Pb0.1Cd0.9I2 is known to have a forbidden gap of 2.96 eV.

With a forbidden gap of approximately 1.76 eV, strontium metaplumbate (SrPbO₃) is a semiconductor.